Table 9. Band gap of some solids
Material	E_g (eV)
NaTePO₅	3.83
La₃Ni₄P₄O₂	0
TlBiP₂Se₆	1.23
cadmium phosphorus triselenide	2.28
ZnSnP₂ (chalcopyrite)	1.66
potassium pentadecaphosphide	1.8